Pb3Sb8S15 exhibits a forbidden gap of around 1.6 eV. The valence and conduction bands of CdGa4Sb4Te are separated by approximately 0.8 eV. For Ag3Sb, the forbidden gap is zero. LaRu4Sb12 has no forbidden gap: it is a metal. Pb5Sb4S11 is a semiconductor. Its forbidden gap is 1.32 eV. Consider Ca2GdSbO6, which has a forbidden gap of 4.7 eV.